The conduction band of barium metastannate lies approximately 3.1 eV above its valence band. Ba2MgMoO6 has a band gap of approximately 2.7 eV.